Bandgap
- barium magnesium fluoride (BaMgF4): 9.5 eV
- Ba3In2Cu2Se2O5: 1.32 eV